The band gap of Mn₅SiB₂ is 0 eV, as it is metallic.

Another example is Tl₄SiSe₄, with a band gap of approximately 1.7 eV.